Measured properties

composition & method & electronic permittivity \\
\hline
MoO3 (Pnma, film, alpha, orthorhombic layered) & experiment & 5.7 \\
Si (Fd-3m) & experiment & 11.85 \\
Al0.56In0.03Ga0.41N (P63mc, in the basal plane) & experiment & 4.46 \\
BeSe (F-43m) & experiment & 6.1 \\
Al0.5Ga0.5N (P63mc, in the basal plane) & experiment & 4.4 \\
Ge2Sb2Te5 (Fm-3m) & experiment & 37.1 \\
CdCr2O4 (Fd-3m, cubic spinel) & experiment & 4.6 \\
Mg2Si (Fm-3m, 300 K) & experiment & 13.3 \\
RbF (Fm-3m, 293 K) & experiment & 1.93 \\
Bi2S3 (Pnma, along b, 300 K) & experiment & 13 \\
LiGaO2 (Pna21, along b) & experiment & 2.931 \\
Cr2HgS4 (Fd-3m) & experiment & 7.4 \\
LuF3 (Pnma, along a, 295 K) & experiment & 2.529 \\
CuInSe2 (I-42d, in the basal plane) & experiment & 6.86 \\
BiI3 (R-3, along c) & experiment & 6.4 \\
NaI (Fm-3m) & experiment & 2.93 \\
RbI (Fm-3m) & experiment & 2.6 \\
Bi4Ge3O12 (I-43d, cubic eulytite, 300 K) & experiment & 4.335 \\
Pb0.8Sn0.2Se (Fm-3m, 300 K) & experiment & 24.3 \\
CsBr (Pm-3m) & experiment & 2.8 \\
MgSiO3 (Pbca, along a, 60 K) & experiment & 2.76 \\
SrTiO3 (Pm-3m, powder) & experiment & 5.8 \\
Cu2BaSnS4 (P31, film, trigonal P31) & experiment & 4.8 \\
ZnCr2Se4 (Fd-3m, cubic normal spinel, 295 K) & experiment & 8 \\